Band-gap energy
- mercury sulfide: 2.0 eV
- mercuric bromoiodide: 2.7 eV
- Hg3S2I2: 2.25 eV
- Cs2HgGe3S8: 3.27 eV
- Tl2Hg3Te4: 0.9 eV
- HgSb4S8: 1.68 eV